The band gap is 0.5 eV for Pu3S4, 0 eV for PuGa3, 0 eV for PuRu2, 0 eV for Rb0.25WO3, 4.75 eV for Rb2Cd(SeO3)2 and 0.58 eV for RbZn4As3.